The band gap is 1.96 eV for Ga0.995B0.005Se, 2.3 eV for Cu0.68Ga0.64Ge0.35S2, 1.89 eV for Ga0.85In0.15Se, 0.7 eV for GaSb, 3.03 eV for ZnGeGaN3 and 3.15 eV for Ca2GeGa2S6O.